The band gap in copper aluminum ditelluride (CuAlTe2) amounts to approximately 2.06 eV. Lithium aluminide is a metallic conductor, and has no band gap. The band gap is 7.08 eV in gadolinium orthoaluminate, against 4.39 eV in CuAlBr2Cl2. Zinc aluminum selenide has a band gap of 3.5 eV. The band gap of Mn3AlN is 0 eV, as it is metallic. Zr4Al3 is a metallic conductor, and has no band gap. What is the band gap of CeAl4Ni? It has none, as it is a metal. AlOs is a metallic conductor, and has no band gap. Another example is aluminum telluride, with a band gap of around 2.5 eV.